Ag₈SiSe₆ has a 0.97 eV bandgap. The conduction band of Ba0.42Sr0.58Si2 lies around 1.17 eV above its valence band. How wide is the bandgap in B₆Si? It's approximately 0.5 eV. Ge0.8Si0.2 is a semiconductor. Its bandgap is about 0.86 eV. Mn₃Si has no bandgap: it is a metal. ZrSi is a metal (Eg = 0 eV). The bandgap of LaSi₅ is 0 eV, as it is metallic. Na₈Si₄₆ has no bandgap: it is a metal. Lu₂Fe₃Si₅ has no bandgap: it is a metal. The bandgap of Si₂Sb₂Te₅ is 0.62 eV.